Some typical values of the band gap are 0 eV for LaFe4Sb12 and 0 eV for LaPd2Sb2.